Table 7. Forbidden gap of some solids
Material	Eg (eV)
K₂ZnSe₂	3.4
OV₃Zr₃	0
Zr₂SC	0
Os₂Zr	0